Table 1. Band gap of some solids
Material	Eg (eV)
La₅Cu₆O₄S₇	2.0
La₂C₂I₂	0
LaOs₂	0
La0.75Y0.25	0